The bandgap of LaNiSn is 0 eV, as it is metallic.

How wide is the bandgap in LiNiO2? It's about 0.4 eV.

BiNiO3 (E_g = 1.1 eV) is a semiconductor.

Take the bandgap of La2MnNiO6 to be about 1.4 eV.

E_g(Li2NiSn3S8) = 1.35 eV.

Ni2P has a bandgap of 0 eV. It is a metal.